Values from experiment

Ir0.90Sb0.84Se (P213, 300 K) | measured | unit cell a = 6.205 Å
Co1.5Fe0.5CrGa (F-43m, quaternary Heusler, LiMgPdSn type, 300 K) | measured | unit cell a = 5.76 Å